Fe2B has a band gap of 0 eV. It is a metal. Take the band gap of Co0.6Zn0.4Fe2O4 to be 1.32 eV. YFe2SiC is a metal, with no band gap. Fe2TiO4 is a semiconductor with a band gap of 2.12 eV.